{"formula": "Sr3Fe2(ClO2)2 (I4/mmm, for Fe)", "source": "experimental", "ordered moment [μB]": 2.8}
{"formula": "BaMn2O3 (Immm, roughly, at 3 K, by neutron diffraction, on a powder, for Mn)", "source": "experimental", "ordered moment [μB]": 4.7}
{"formula": "YCo5 (P6/mmm, the larger of two sites' moments, by polarised neutron diffraction, for Co)", "source": "experimental", "ordered moment [μB]": 1.8}
{"formula": "Mn3WO6 (R3, powder, Ni3TeO6-type, for Mn, 5 K)", "source": "experimental", "ordered moment [μB]": 4.2}
{"formula": "Sr2TmRuO6 (P21/c, at 10 K, by neutron diffraction, on a powder, for Tm)", "source": "experimental", "ordered moment [μB]": 1.4}
{"formula": "NpFe2 (Fd-3m, polycrystal, for Np)", "source": "experimental", "ordered moment [μB]": 1.1}
{"formula": "SrMn0.9Cu0.1Sb2 (Pnma, doped, orthorhombic Pnma, for Mn)", "source": "experimental", "ordered moment [μB]": 4}
{"formula": "TbMg (Pm-3m, for Tb, 4.2 K)", "source": "experimental", "ordered moment [μB]": 7.3}
{"formula": "DyRuAsO (Pmmn, polycrystal, for Dy, 1.5 K)", "source": "experimental", "ordered moment [μB]": 7.6}
{"formula": "Sr2CuTeO6 (I4/m, at 1.5 K, by neutron diffraction, for Cu)", "source": "experimental", "ordered moment [μB]": 0.69}
{"formula": "YbAgGe (P-62m, for Yb)", "source": "experimental", "ordered moment [μB]": 1.6}
{"formula": "BiCu2.4Mn4.6O12 (Im-3, for Mn, 5 K)", "source": "experimental", "ordered moment [μB]": 2.9}
{"formula": "LaNi3Mn2 (P6/mmm, powder, for Ni, 30 K)", "source": "experimental", "ordered moment [μB]": 0.06}
{"formula": "Er2Si2O7 (P21/c, powder, monoclinic D-type, for Er, 0.24 K)", "source": "experimental", "ordered moment [μB]": 6.5}
{"formula": "NiO (Fm-3m, powder, for Ni, 300 K)", "source": "experimental", "ordered moment [μB]": 1.7}
{"formula": "Mn3SnC (Pm-3m, powder, cubic antiperovskite, for Mn, 6 K)", "source": "experimental", "ordered moment [μB]": 2.5}
{"formula": "NiC2(SN)2 (C2/m, powder, for Ni, 1.5 K)", "source": "experimental", "ordered moment [μB]": 1.8}
{"formula": "Co3O4 (Fd-3m, normal spinel, for Co)", "source": "experimental", "ordered moment [μB]": 3}
{"formula": "MnNiSb (F-43m, for Mn, 15 K)", "source": "experimental", "ordered moment [μB]": 3.8}
{"formula": "Fe2O3 (R-3c, for Fe)", "source": "experimental", "ordered moment [μB]": 4.6}
{"formula": "Mn3NiN (Pm-3m, powder, for Mn, 10 K)", "source": "experimental", "ordered moment [μB]": 2.9}
{"formula": "CeMnSbO (P4/nmm, powder, for Ce, 2 K)", "source": "experimental", "ordered moment [μB]": 1}
{"formula": "Ba3TbRu2O9 (P63/mmc, at 2 K, by neutron diffraction, on a powder, for Tb)", "source": "experimental", "ordered moment [μB]": 6.8}
{"formula": "BaMn2P2 (I4/mmm, give or take 0.1, at a low temperature, for Mn)", "source": "experimental", "ordered moment [μB]": 4.2}
{"formula": "UCu2P2 (P-3m1, for U)", "source": "experimental", "ordered moment [μB]": 2}
{"formula": "Ca2Mn3O8 (C2/m, powder, for Mn, 4 K)", "source": "experimental", "ordered moment [μB]": 2.5}
{"formula": "MnSO4 (Cmcm, at 4.2 K, by neutron diffraction, on a polycrystal, for Mn)", "source": "experimental", "ordered moment [μB]": 4.8}
{"formula": "PrSi (Pnma, give or take 0.3, at 4.2 K, by neutron diffraction, for Pr)", "source": "experimental", "ordered moment [μB]": 2.8}
{"formula": "TmNi2B2C (I4/mmm, for Tm, 0.05 K)", "source": "experimental", "ordered moment [μB]": 4.8}
{"formula": "USO (P4/nmm, for U, 4.2 K)", "source": "experimental", "ordered moment [μB]": 1.9}
{"formula": "NiI2 (R-3m, for Ni, 4.2 K)", "source": "experimental", "ordered moment [μB]": 1.6}
{"formula": "NiSeO3 (Pnma, powder, for Ni, 2.3 K)", "source": "experimental", "ordered moment [μB]": 2.1}